Reported measurements

compound, source, value [Al fraction]
"AlAs (F-43m, film, 300 K): Al fraction x (+/- 0.016) of Al(x)Ga(1-x)As at which the direct Gamma and indirect X gaps cross at 300 K, both being 1997 meV there. The gap turns from indirect to direct once Ga replaces more than about 60.4% of the Al in AlAs", experimental, 0.396